The band gap in Mg(SbO3)2 amounts to 4.05 eV. Ga0.917In0.083As0.079Sb0.921 exhibits a band gap of 0.62 eV. What is the band gap of thallium antimony disulfide (TlSbS2)? It is 1.56 eV. Sodium antimony disulfide is a semiconductor whose band gap is about 1.73 eV. The band gap of PrOs4Sb12 is 0 eV, as it is metallic. Going from Rb7Sb3Cl16 to Sb4Cl2O5, the band gap rises from 3.27 eV to 3.4 eV. For BaOs4Sb12, the band gap is zero. For indium(III) antimonide, the band gap is 0.17 eV. Antimony tetroxide is known to have a band gap of 3.26 eV.